| Material | Eg (eV) |
|---|---|
| CsBa2GeS4Cl | 3.33 |
| Zn4In2S7 | 2.79 |
| RbGaGeS4 | 3.26 |
| KSb5S8 | 1.82 |
| MgY2S4 | 2.38 |
| KSbP2S6 | 2.9 |